| Material | Bandgap (eV) |
|---|---|
| Yb2Ni12As7 | 0 |
| GaAs0.5Sb0.5 | 0.81 |
| IrSi3As3 | 1.2 |
| CsFe2As2 | 0 |